- GdPS (Pnma): Lowest Se fraction x in GdPS1-xSex at which the crystal was found to have changed from Pnma (armchair P chains) to Imma (dimer-like P layers); a crystal with x = 0.1 is still Pnma: value (measured) 0.25 Se fraction x of the S sites